Forbidden gap
- trithorium tetraphosphide (Th₃P₄): 0.43 eV
- K₃Cu₃Th₂S₇: 2.49 eV
- Ba₂ThCu₂S₅: 1.86 eV
- ThTc₂: 0 eV